RuAs2
Forbidden gap: 0.8 eV

Cd3As1.32P0.68
Forbidden gap: 0.23 eV

NaSn2As2
Forbidden gap: 0 eV

YZnAsO
Forbidden gap: 1.9 eV